NbSe2 is a metal (Eg = 0 eV). Ga0.995B0.005Se is a semiconductor whose bandgap is approximately 1.96 eV.